Going from KBa2SnS4Cl to Ga4Pb4GeS12, the bandgap rises from 2.3 eV to 2.35 eV. Another example is Ba3GeTeS4, with a bandgap of about 2.5 eV. RuS1.92 and LiLa3SnS7 have bandgaps of 1.29 and 2.4 eV, respectively. AgZnPS4 is a semiconductor. Its bandgap is about 2.76 eV. The conduction band of Cu0.645Ga0.615Ge0.38S2 lies about 2.28 eV above its valence band. The bandgap in copper iron disulfide (CuFeS2) amounts to approximately 0.53 eV. Na3Cu4S4 has no bandgap: it is a metal. SrGeOS2 (Eg = 3.9 eV) is a wide-gap material.